YCuOSe is characterized by a band gap of about 2.58 eV. Cu3Cd2In3S8 is known to have a band gap of 1.43 eV. MgCu2O3 has a 1.0 eV band gap. Cu3Pt is metallic, so its band gap is 0 eV. The valence and conduction bands of copper indium disulfide are separated by around 1.53 eV. Cu2.07Zn1.06Ge0.86Si0.10Se4 is a semiconductor. Its band gap is 1.36 eV.